Cu3NaSn2O6
Energy gap: 2.2 eV

HfNiSn
Energy gap: 0.49 eV

GeSnS3
Energy gap: 2.23 eV

ZnSnP14
Energy gap: 1.6 eV

CoSn
Energy gap: 0 eV

PbSnS2
Energy gap: 1.05 eV